| compound | value [ratio], measured |
|---|---|
| UO2 (Fm-3m): Ratio of the (100) surface energy to the (111) surface energy in bulk UO2 (the thick limit), ±0.05, from the facet areas of 200-500 nm voids in single crystals (Castell, 2003); above 1 means that (111) is the cheaper face | 1.42 |